Reported measurements

Researchers measured YCo3 (R-3m) and found that its unit cell is a = 5.02 Å, c = 24.4 Å, 14.79 Å³ per atom.
When K3NbS4O16 (Pnma) is measured, the unit cell is a = 8.078 Å, b = 12.63 Å, c = 14.71 Å, 15.63 Å³ per atom.
Researchers measured K3LuSi2O7 (P63/mmc) and found that its unit cell is a = 5.712 Å, c = 13.888 Å, 15.09 Å³ per atom.
When NaHoGeO4 (Pnma) is measured, the unit cell is a = 11.418 Å, b = 6.447 Å, c = 5.27 Å, 13.85 Å³ per atom.
When NiP2 (Pa-3, powder, cubic pyrite type) is measured, the unit cell is a = 5.469 Å.
Researchers measured Zn2SeO3F2 (Pnma, 153 K) and found that its unit cell is a = 7.276 Å, b = 10.042 Å, c = 5.256 Å, 12.00 Å³ per atom.
Researchers measured Sr2Ru0.61Ir0.39O4 (I4/mmm, 295 K) and found that its unit cell is a = 3.875 Å.
Researchers measured La3Ni2O6 (I4/mmm, 298 K) and found that its unit cell is a = 3.969 Å, c = 19.315 Å, 13.83 Å³ per atom.